Some typical values of the band gap are 0 eV for ScB2, 1.83 eV for ZnSc2S2.8Se1.2, 5.5 eV for NaSc(SeO3)2, 0 eV for Co2Sc, 0 eV for ScNi2B2C and 6.0 eV for Y3Sc2Al3O12.